| Crystal | $E_g$ (eV) |
|---|---|
| CeCoSi3 | 0 |
| Ce3Sn7 | 0 |
| CeRhSi2 | 0 |
| Ce2O3 | 2.4 |